The band gap of Li2TeS3 is 1.95 eV.

The band gap of Cd0.2945Hg0.7055Te is 0.22 eV.

CsCdTmTe3 is characterized by a band gap of approximately 2.01 eV.

The band gap in SnSe0.9Te0.1 amounts to 0.76 eV.

Rh3Te4 is metallic, so its band gap is 0 eV.

How wide is the band gap in Cd0.89Mn0.11Te? It's 1.75 eV.